Band gap
- TmV₂BiO₈: 2.61 eV
- V₃Au: 0 eV
- ZnV₂O₆: 2.09 eV
- VN0.80: 0 eV
- VB: 0 eV
- YbVO₄: 3.79 eV